Laboratory data

## TePb (Fm-3m, 4 K): Hydrostatic pressure coefficient dEg/dP of the PbTe band gap at 4 K (negative: the gap narrows under compression; uncertainty 0.8)
Experimental results
value: -7.4 10^-6 eV/bar